Sr2CoGe2S6O exhibits a band gap of 2.77 eV. LuCoC2 has a band gap of 0 eV. It is a metal. For Co3Th7, the band gap is zero. Co2Ge has no band gap: it is a metal.